Experimental results

As measured, CaH4SO6 (C2/c, at 589 nm, greatest principal value) is found to have a refractive index of 1.53.

CuCr0.97Mg0.03O2 (R-3m, film, 300 nm, at 1000 nm) was studied experimentally, and its refractive index equals 2.4.

Cs2PtF6 (P-3m1, powder, at 589 nm, in the basal plane) was studied experimentally, and its refractive index equals 1.568.

As measured, BaCl2 (Pnma, at 589 nm, greatest principal value) is found to have a refractive index of 1.742.